SrOs4As12 has no energy gap: it is a metal.

Fe2As is a metallic conductor, and has no energy gap.

IrAs2 has an energy gap of about 1.0 eV.

With an energy gap of around 1.68 eV, Tl2Sn(AsS3)2 is a semiconductor.

SrCsFe4As4 has no energy gap: it is a metal.

For NbAs, the energy gap is zero.